| Compound | $E_g$ (eV) |
|---|---|
| CuGaSSe | 2.08 |
| K4Hf3Se14 | 2.02 |
| Na4MgSi2Se6 | 2.85 |
| Pb2GeSe4 | 1.42 |
| Na4MgGe2Se6 | 2.53 |
| Y4Ti(SeO)4 | 0.32 |
| YbSe | 1.35 |
| KPAuSe3 | 1.93 |
| HfSe2 | 1.13 |
| CsZnErSe3 | 2.63 |